formula & method & unit cell \\
\hline
CoCN2 (P63/mmc, 293 K) & experiment & a = 3.213 Å, c = 9.39 Å, 10.49 Å³ per atom \\